It takes 0.15 eV to lift an electron across the band gap of nickel(II) sulfide. For barium nickel tungstate (Ba₂NiWO₆), the band gap is about 3.2 eV. Take the band gap of HoNi0.92Sb to be about 0.15 eV. LaNi is a metal, with no band gap. LuNiAl is metallic, so its band gap is 0 eV. Ca₂NiOsO₆ has a 0.33 eV band gap.